Some typical values of the band gap are 3.1 eV for CsVO3, 0 eV for OsV3, 3.1 eV for RbVO3, 3.1 eV for KVO3, 3.34 eV for Pr3WO6Cl3 and 4.1 eV for Li2WO4.